What is the forbidden gap of W3Os? It has none, as it is a metal. For W3Re, the forbidden gap is zero. BiYWO6 is characterized by a forbidden gap of around 2.71 eV. For W3Si, the forbidden gap is zero. The accepted value for the forbidden gap of CsAl0.33W1.67O6 is around 3.5 eV. How wide is the forbidden gap in Cu2WS4? It's about 2.1 eV.